Some typical values of the band gap are 2.02 eV for Cs2FeP2Se6, 3.84 eV for CsDyZnS3, 2.12 eV for Cs2ZnSn3Se8, 2.44 eV for CsCuPSe3, 2.19 eV for Cs2MnP2Se6 and 4.27 eV for CsPb2Cl5.